Experimental results

- Na3MnPCO7 (P21/m, at 589 nm, least principal value): refractive index (measured) 1.5
- NaSi3BO8 (P-1, at 589 nm, greatest principal value): refractive index (measured) 1.6
- Cu2SO5 (C2/m, at 589 nm, least principal value): refractive index (measured) 1.7
- CsClO4 (Pnma, powder, at 589 nm, middle principal value): refractive index (measured) 1.5
- Cs2PtBr6 (Fm-3m, powder, at 589 nm): refractive index (measured) 2
- SiC (P63mc, in the basal plane): refractive index (measured) 2.6